What is the forbidden gap of CePtSi3? It has none, as it is a metal. What is the forbidden gap of CeNi2Sn2? It has none, as it is a metal. CePtSi is a metal, with no forbidden gap. CeRhAl4Si2 is a metal (Eg = 0 eV).